Forbidden gap
- Nb3Rh: 0 eV
- RhAsS: 1.2 eV
- RuBi3: 0 eV
- La3Ru8B6: 0 eV
- LuB2Ru3: 0 eV
- Ru2Y: 0 eV